Experimental results

Q: What unit cell has been measured for LiCr0.12Mn1.88O4 (Fd-3m)?
A: a = 8.23 Å.

Q: What unit cell has been measured for KCuUS3 (Cmcm, 293 K)?
A: a = 3.971 Å.

Task: give the experimental result for Cu3Ge (Pmmn).
Answer: unit cell c = 4.55 Å

Q: What unit cell has been measured for DyFe3(BO3)4 (R32, 293 K)?
A: a = 9.543 Å, c = 7.559 Å.